Measured properties

According to lab measurements, Pr2CuO4 (I4/mmm, calorimetric) has a Debye temperature of 361 K. In the laboratory, LuV6Sn6 (P6/mmm, calorimetric) shows a Debye temperature of 400 K. In the laboratory, Ti3AlC2 (P63/mmc, polycrystal, elastic) shows a Debye temperature of 758 K. According to lab measurements, YGeAu (P63mc, calorimetric) has a Debye temperature of 289 K. According to lab measurements, Ba (Im-3m) has a Debye temperature of 110 K. According to lab measurements, YV2Al20 (Fd-3m, ceramic, cubic CeCr2Al20 type, calorimetric) has a Debye temperature of 420 K. In the laboratory, La(GaRh)2 (P4/nmm, polycrystal, calorimetric) shows a Debye temperature of 220 K. In the laboratory, LaFe4P12 (Im-3, polycrystal, calorimetric) shows a Debye temperature of 670 K. In the laboratory, CsFe2Se3 (Cmcm, calorimetric) shows a Debye temperature of 164 K. According to lab measurements, LuCr6Ge6 (P6/mmm, calorimetric) has a Debye temperature of 458 K. In the laboratory, CuBr (F-43m, elastic) shows a Debye temperature of 163 K. In the laboratory, SrPt4Ge12 (Im-3, polycrystal, calorimetric) shows a Debye temperature of 198 K. In the laboratory, Ta2V3.1Si0.9 (P63/mmc, calorimetric) shows a Debye temperature of 409 K. In the laboratory, Sn0.6In0.4Te (Fm-3m, rock salt, calorimetric) shows a Debye temperature of 183 K. In the laboratory, PdSn4 (Ccce, orthorhombic Ccca, calorimetric) shows a Debye temperature of 206 K. In the laboratory, Ti2AlC (P63/mmc, polycrystal, elastic) shows a Debye temperature of 732 K. According to lab measurements, BaNi2As2 (C2/m) has a Debye temperature of 211 K. According to lab measurements, PdTe2 (P-3m1, CdI2-type 1T, calorimetric) has a Debye temperature of 207 K. In the laboratory, Bi3S3O2 (I4/mmm, polycrystal, calorimetric) shows a Debye temperature of 188 K. In the laboratory, Mg2SiO4 (Pnma, elastic) shows a Debye temperature of 758 K. In the laboratory, Th7Fe3 (P63mc, from the low-temperature heat capacity, on a polycrystal) shows a Debye temperature of 152 K. According to lab measurements, Zr(WO4)2 (P213, elastic, 0 K) has a Debye temperature of 333 K. According to lab measurements, LaNiC2 (Amm2, ceramic, orthorhombic Amm2, calorimetric) has a Debye temperature of 450 K. According to lab measurements, CaF2 (Fm-3m, elastic) has a Debye temperature of 514 K.